With a band gap of 2.8 eV, indium oxide (In2O3) is a semiconductor.

HoFe0.5Cr0.5O3 and ZnCaOS have band gaps of 1.94 and 3.7 eV, respectively.

The valence and conduction bands of K2HC3N3O3 are separated by approximately 4.94 eV.

Ca2Sb2O2S3 possesses a band gap of approximately 2.36 eV.

Cu6Si6O18 is characterized by a band gap of approximately 3.52 eV.